SrP2 and Li2SrTa2O7 have band gaps of 1.3 and 3.9 eV, respectively.

Consider SrCuSF, which has a band gap of about 3.1 eV.

SrO (E_g = 5.8 eV) is an insulator.